Pt2Si2Y
Gap: 0 eV

Y4Ti(SeO)4
Gap: 0.32 eV

Y3Fe5O12
Gap: 2.8 eV

LaS3Y
Gap: 2.0 eV

Y2Ti2O5S2
Gap: 1.9 eV

Y2Co17
Gap: 0 eV